Y3Ni is a metal, with no band gap.

Take the band gap of YMoB4 to be 0.28 eV.

YFO (YFeO3) is known to have a band gap of 2.6 eV.

Another example is Y4O4Se2.83, with a band gap of 1.28 eV.